CuInS1.2Se0.8
Band gap: 1.16 eV

Pb₅Sb₈S₁₇
Band gap: 1.5 eV

MoWS₄
Band gap: 1.4 eV

CuGaSSe
Band gap: 2.08 eV

Pb₅Sb₄S₁₁
Band gap: 1.32 eV

manganese disulfide
Band gap: 2.0 eV

K₂Hg₆S₇
Band gap: 1.51 eV

palladium monosulfide
Band gap: 1.6 eV

TaSSe
Band gap: 0 eV

NaInS₂
Band gap: 2.3 eV